ZnSe0.5Te0.5
Forbidden gap: 2.3 eV

BiTeI
Forbidden gap: 0.38 eV

NaSbTe2
Forbidden gap: 0.47 eV

Bi2Te2S
Forbidden gap: 0.22 eV